| Crystal | Band gap (eV) |
|---|---|
| C18H10Cl2O2S2 | 2.08 |
| C18H14N2O2S2 | 2.46 |
| CH4N2O | 6.18 |
| rubidium hydride (RbH) | 4.91 |
| SiHO0.14 | 2.47 |
| Rb2HC3N3O3 | 4.96 |
| Cu2PHO5 | 3.2 |
| La(OH)SO4 | 5.18 |
| C8H22N2OBi2I8 | 1.91 |
| NaH3(SeO3)2 | 4.95 |